| Crystal | Eg (eV) |
|---|---|
| HoMo6S8 | 0 |
| K2ZnS2 | 3.9 |
| BaSF | 2.7 |
| OsAsS | 1.3 |